Experimental results

| compound | unit cell, experimental |
|---|---|
| ErMn12 (I4/mmm) | a = 8.54 Å, c = 4.74 Å, 13.30 Å³ per atom |
| Li4P2O7 (P21/c) | 10.96 Å³ per atom |
| Ba3Nb2ZnO9 (P-3m1, powder) | a = 5.79 Å, c = 7.097 Å |
| C7Se2N2F5 (C2/c, 150 K) | 14.13 Å³ per atom |
| Na5Ce(WO4)4 (I41/a, 300 K) | a = 11.586 Å, c = 11.525 Å |
| C9H6NO2 (P-1, 295 K) | 10.91 Å³ per atom |
| C2H6ON5Cl (P-1, 93 K) | 9.98 Å³ per atom |
| Ce3Cu4Sn4 (Immm, powder, 12 K) | a = 4.542 Å, b = 6.925 Å, c = 14.903 Å |